Some typical values of the forbidden gap are 3.9 eV for RbGeCl₃, 0.79 eV for Mg2Ge0.2Si0.8, 0 eV for FeGe, 0.75 eV for Mg2Ge0.6Si0.4, 1.9 eV for CsSn0.66Ge0.34Br3, 1.59 eV for Cu₆GeWSe₈, 5.68 eV for MgGeO₃, 2.0 eV for Rb₄GeP₄Se₁₂, 0 eV for La₂Rh₃Ge₅ and 1.98 eV for Ag₂GeS₃.